BaGa2SiSe6 (E_g = 2.88 eV) is a semiconductor.

Consider SnSe2, which has a band gap of about 1.0 eV.

Tl2Hg3Se4 is a semiconductor with a band gap of 1.57 eV.

NaSbSe2 is characterized by a band gap of 1.3 eV.